Values from experiment

compound	value (experimental) [1 (ratio R/R0)]
Ag (Fm-3m, 295 K): Electrical resistance of silver at a nominal pressure of 4.89 GPa (Bridgman's 1952 pressure scale) divided by its zero-pressure resistance; below 1 means compression lowers it; resistance, not corrected for the sample's change of size	0.864
Ag (Fm-3m, 295 K): Electrical resistance of silver at a nominal pressure of 5.87 GPa (Bridgman's 1952 pressure scale) divided by its zero-pressure resistance; below 1 means compression lowers it; resistance, not corrected for the sample's change of size	0.846
Ag (Fm-3m, 295 K): Electrical resistance of silver at a nominal pressure of 3.91 GPa (Bridgman's 1952 pressure scale) divided by its zero-pressure resistance; below 1 means compression lowers it; resistance, not corrected for the sample's change of size	0.885